Cs3Bi1.34Sb0.66Br9 possesses a forbidden gap of approximately 2.49 eV. Chromium sesquioxide is a wide-gap material whose forbidden gap is about 3.4 eV. Dysprosium orthochromite has a 3.28 eV forbidden gap. Chromium(III) chloride (CrCl3) has a forbidden gap of around 3.0 eV.